Reported measurements

Mg2SiO4 (Pnma, olivine, 291 K): Ag Raman mode at 966 cm-1, 0-85 kbar by measurement -> value 0.501 cm-1/kbar